For Sr0.98Ba0.02SnO3, $E_g$ = 3.97 eV. NaBiO3 is a semiconductor with a band gap of about 2.6 eV. The accepted value for the band gap of BiOBr0.375I0.625 is about 1.76 eV. Lu0.5Er0.5VO4 is a wide-gap material with a band gap of around 3.68 eV. LaGaS2O has a 3.0 eV band gap. NiOOH is a semiconductor whose band gap is approximately 1.75 eV.